Experiment gives GdTa7O19 (P-6c2, powder, 293 K) a unit cell of a = 6.212 Å, c = 19.893 Å.